The band gap is 0 eV for Ti0.625Mo0.375, 0 eV for Tc3Mo, 0 eV for Mo0.8Rh0.2 and 4.25 eV for Pb2MoO5.